| Crystal | Energy gap (eV) |
|---|---|
| SnSe2 | 1.0 |
| LuMo6Se8 | 0 |
| Cs2Ga2Se5 | 2.08 |
| Bi2Se3 | 0.27 |